BGSe
Band-gap energy: 2.64 eV

Ga0.832In0.168As0.134Sb0.866
Band-gap energy: 0.56 eV

Cu0.635Ga0.62Ge0.375S2
Band-gap energy: 2.29 eV

YbGa₅Co
Band-gap energy: 0 eV